Zn2NBr has an energy gap of 3.28 eV. It takes 2.2 eV to lift an electron across the energy gap of Cu2ZnSn0.1Ge0.9S4. ZnO's energy gap is 3.35 eV. ZnTa2O6 is known to have an energy gap of around 4.36 eV. Cu2.03Zn1.04Ge0.66Si0.31Se4 is a semiconductor with an energy gap of 1.47 eV. Sr(ZnSb)2 is characterized by an energy gap of 0.27 eV.